## CeZn5 (P6/mmm)
Lab-measured results
unit cell: a = 5.43 Å, c = 4.28 Å, 18.21 Å³ per atom

## Ce11Ni4In9 (Cmmm, polycrystal)
Lab-measured results
unit cell: b = 22.222 Å

## Mn5Si0.6P0.4B2 (I4/mcm, 295 K)
Lab-measured results
unit cell: a = 5.583 Å, c = 10.457 Å

## Li2GeTeO6 (R3, 273 K)
Lab-measured results
unit cell: a = 4.996 Å, c = 14.335 Å

## Ir0.23Re0.77 (P63/mmc)
Lab-measured results
unit cell: a = 2.759 Å, c = 4.4 Å

## VSe2 (P-3m1, powder, 1T trigonal)
Lab-measured results
unit cell: a = 3.355 Å, c = 6.108 Å

## C2O2N2Cl (P21/c, 150 K)
Lab-measured results
unit cell: 13.96 Å³ per atom

## C7H9N3O2 (P-1, 100 K)
Lab-measured results
unit cell: 9.45 Å³ per atom

## Li5BiO5 (Cm)
Lab-measured results
unit cell: 10.52 Å³ per atom

## TaPO5 (P21/c)
Lab-measured results
unit cell: 14.08 Å³ per atom

## Nd3IrO7 (P21/c)
Lab-measured results
unit cell: 13.83 Å³ per atom

## LaCrHO5 (P21/c)
Lab-measured results
unit cell: 13.08 Å³ per atom

## SmTiTaO6 (Pnma)
Lab-measured results
unit cell: a = 10.97 Å, b = 7.5 Å, c = 5.299 Å

## YCo5 (P6/mmm)
Lab-measured results
unit cell: a = 4.94 Å, c = 3.98 Å

## K2PdN4O12 (P21/c)
Lab-measured results
unit cell: 15.27 Å³ per atom

## Mg2Si (Fm-3m)
Lab-measured results
unit cell: a = 6.35 Å, 21.34 Å³ per atom

## C20H19ClN2O (P1, 296 K)
Lab-measured results
unit cell: 10.03 Å³ per atom

## NaMgF3 (Pnma, 125 K)
Lab-measured results
unit cell: a = 5.481 Å, b = 7.641 Å, c = 5.335 Å, 11.17 Å³ per atom

## ZnFe1.6Ga0.4O4 (Fd-3m)
Lab-measured results
unit cell: a = 8.421 Å

## C4H2BS3 (P21/c, 173 K)
Lab-measured results
unit cell: 15.02 Å³ per atom

## SnO (P4/nmm)
Lab-measured results
unit cell: a = 3.8 Å, c = 4.84 Å

## PbS (Fm-3m, powder)
Lab-measured results
unit cell: a = 5.918 Å

## YP3O9 (P21/m)
Lab-measured results
unit cell: 14.33 Å³ per atom

## TiCo2Si (Fm-3m)
Lab-measured results
unit cell: a = 5.77 Å